The band gap is 2.63 eV for AgHgPS4, 0 eV for CrTa3S6, 3.03 eV for Ho3GaS6, 1.48 eV for Pb9Sb22S42, 2.57 eV for PbGeS3 and 2.78 eV for Ba2Sb2O2S3.